Experimental results

When MgZnY0.02Fe3.98O8 (Fd-3m) is measured, the unit cell is a = 8.433 Å. When RbPO3 (P21/c) is measured, the unit cell is a = 6.479 Å. Researchers measured Mg2.97Mn0.03Sb0.49Bi1.5Te0.01 (P-3m1) and found that its unit cell is a = 4.619 Å, c = 7.343 Å. When Be3Al2Si6O18 (P6/mcc) is measured, the unit cell is a = 9.212 Å, c = 9.187 Å, 11.64 Å³ per atom. Researchers measured BaAl2Si2O8 (P21/c) and found that its unit cell is 14.35 Å³ per atom. When C7H5CuN5O3 (P-1, 293 K) is measured, the unit cell is 11.12 Å³ per atom. When KAuF4 (I4/mcm) is measured, the unit cell is a = 5.99 Å, c = 11.38 Å, 17.01 Å³ per atom. When Cu4SnS4 (P21/c, 170 K) is measured, the unit cell is 18.66 Å³ per atom. Researchers measured C6H8O3N2 (Fdd2, 293 K) and found that its unit cell is a = 15.642 Å, b = 29.006 Å, c = 6.556 Å, 9.78 Å³ per atom. When C9H10O4 (P21, 298 K) is measured, the unit cell is 9.75 Å³ per atom. Researchers measured Ba3NbFe3Si2O14 (P321, powder, langasite, trigonal, 300 K) and found that its unit cell is c = 5.235 Å. Researchers measured CsBa2SnS4Cl (P21/c, 153 K) and found that its unit cell is 30.44 Å³ per atom. When Bi0.75Sb1.25S3 (Pnma) is measured, the unit cell is a = 11.26 Å, b = 3.87 Å, c = 11.19 Å. When LaOBiS2 (P4/nmm, powder, tetragonal layered, CeOBiS2 type, 300 K) is measured, the unit cell is a = 4.065 Å, c = 13.861 Å. When TlTe3Mo3 (P63/m) is measured, the unit cell is a = 9.428 Å, c = 4.583 Å, 25.20 Å³ per atom. When LiSb3O8 (P21/c, powder) is measured, the unit cell is a = 5.602 Å. When NiGe (Pnma, powder) is measured, the unit cell is a = 5.4 Å, b = 3.45 Å, c = 5.85 Å. Researchers measured Na2NiH6C4N4O3 (P-1, 295 K) and found that its unit cell is 12.35 Å³ per atom. Researchers measured Li3AlN2 (Ia-3) and found that its unit cell is a = 9.48 Å, 8.87 Å³ per atom. Researchers measured Sr2MnWO6 (P21/c, powder, 295 K) and found that its unit cell is a = 5.676 Å. Researchers measured NaBiF6 (R-3, powder) and found that its unit cell is a = 5.47 Å. Researchers measured ReO3 (Pm-3m) and found that its unit cell is a = 3.734 Å, 13.02 Å³ per atom. Researchers measured C6H4FeN3O4S (P-1, 200 K) and found that its unit cell is 12.53 Å³ per atom. When Zr3Hg (Pm-3n) is measured, the unit cell is a = 5.56 Å, 21.48 Å³ per atom. When Ca0.85Pr0.15Fe2As2 (I4/mmm, doped, uncollapsed tetragonal ThCr2Si2-type) is measured, the unit cell is a = 3.91 Å. Researchers measured MgH2SO5 (C2/c) and found that its unit cell is 9.89 Å³ per atom. Researchers measured Ce3Co4Sn13 (Pm-3n, 298 K) and found that its unit cell is a = 9.602 Å. Researchers measured C9H4N2SeTe (P-1, 296 K) and found that its unit cell is 13.64 Å³ per atom. Researchers measured Li0.10MnO2 (Fd-3m, 295 K) and found that its unit cell is a = 8.041 Å. When C9H9BrO5 (P-1, 120 K) is measured, the unit cell is 10.44 Å³ per atom. When KAlSiO4 (P63) is measured, the unit cell is a = 5.161 Å, c = 8.693 Å, 14.32 Å³ per atom. When Nb (Im-3m, bcc) is measured, the unit cell is a = 3.296 Å.